PrOs₄Sb₁₂ is a metal, with no band gap. Lu0.5Pr0.5VO4 and Pr₂O₃ have band gaps of 3.21 and 3.8 eV, respectively. For Pr₃IrO₇, the band gap is 0.5 eV.